The bandgap of CsPb2Cl1.77Br3.23 is about 3.91 eV. It takes 2.08 eV to lift an electron across the bandgap of CsPbPSe₄. Another example is Cs₃Sb₂Cl₉, with a bandgap of about 3.0 eV. CsNi₂Se₂ has a bandgap of 0 eV. It is a metal.